Some typical values of the band-gap energy are 1.47 eV for CsNiI3, 3.1 eV for Ba1.764H2.529I, 3.0 eV for AgI (wurtzite), 4.8 eV for CsMgI3, 2.6 eV for CsAu(IO3)4, 2.3 eV for TlPbI3, 1.55 eV for Sn2SbS1.5Se0.5I3, 2.59 eV for GeI2, 1.79 eV for BiOI and 0.93 eV for SnSe0.87S0.1I0.03.